MoAl₃ is a metal (E_g = 0 eV). Another example is Li₃AlP₂, with a band gap of 2.75 eV. Lanthanum aluminum germanide is a metallic conductor, and has no band gap. V₃Al is a metal, with no band gap. What is the band gap of Al₂₃O₂₇N₅? It is 6.2 eV. E_g((Al0.11Ga0.89)2O3) = 4.88 eV. The band gap in strontium hexaluminate (SrAl₁₂O₁₉) amounts to 7.6 eV. Mn₂Al₃ is a metal (E_g = 0 eV). Al₂Pt is a metallic conductor, and has no band gap. AlLa is a metal, with no band gap.